Laboratory data

Task: give the experimental result for Ba2YCu3O7 (Pmmm, powder, 0 K).
Answer: shear modulus 63 GPa

Q: What shear modulus has been measured for Ga2O3 (C2/m)?
A: 80 GPa.